Chromium(III) oxychloride (CrOCl) exhibits a band gap of around 2.8 eV.

Cerium orthoniobate possesses a band gap of 3.25 eV.

The conduction band of KPb2C2O6F lies about 3.9 eV above its valence band.

Cd2Re2O7 is a metal, with no band gap.

E_g(dithallium trioxide (Tl2O3)) = 1.4 eV.

The conduction band of CaCuO2 lies 1.5 eV above its valence band.